For MnSi, the band gap is zero.

Na8Si46 is a metal, with no band gap.

Consider Si, which has a band gap of approximately 1.12 eV.

For Na2Ga2SiS6, Eg = 3.93 eV.